ZnCr₂Se₄ exhibits a band gap of around 1.28 eV.

The band gap of Na₆ZnS₄ is 3.47 eV.

Zn₂In₂S₅ has a 2.62 eV band gap.

ZnSb₂O₆ is known to have a band gap of about 3.38 eV.

RbZn₄As₃ is known to have a band gap of about 0.58 eV.

How wide is the band gap in Zn₃Ta₂O₈? It's 4.5 eV.